CsZnHoTe3 (Eg = 2.12 eV) is a semiconductor.

The accepted value for the band gap of CsHf0.5W1.5O6 is about 3.5 eV.

The accepted value for the band gap of Cs3Sb0.96Bi1.04Cl9 is 2.83 eV.

CsPbBrCl2 and Cs2Nb4O11 have band gaps of 2.88 and 3.7 eV, respectively.

It takes 1.99 eV to lift an electron across the band gap of CsTaGeS5.

Cs4CuSb2Cl12 exhibits a band gap of around 1.0 eV.

Cs3Bi2I6Br3 (Eg = 2.05 eV) is a semiconductor.

For CsCu5Se3, the band gap is approximately 1.4 eV.

How wide is the band gap in CsCu2Br3? It's 3.89 eV.